For Co2Ge3Te3, $E_g$ = 0.77 eV. The band gap of Ge2Ir2La is 0 eV, as it is metallic. Na2SrGeS4 ($E_g$ = 3.8 eV) is a wide-gap material. For GeNb2, the band gap is zero. The band gap is 4.1 eV in Sr3GeOS4, against 0.71 eV in Mg2Ge0.8Si0.2.